Mg3Sb1.2Bi0.8 exhibits a band gap of about 0.24 eV.

BaBiClO₂ is a wide-gap material. Its band gap is 3.71 eV.

For Cs3Bi0.96Sb1.04Br9, Eg = 2.47 eV.

RhBi₂ has a band gap of 0 eV. It is a metal.

What is the band gap of PbBi₂Se₄? It is about 0.32 eV.

DyBi has a band gap of 0 eV. It is a metal.